RhSc
Band gap: 0 eV

GdRh₃C
Band gap: 0 eV

RhMo
Band gap: 0 eV

RhSe₃
Band gap: 0.7 eV

LuRhO₃
Band gap: 2.2 eV

GeRh
Band gap: 0 eV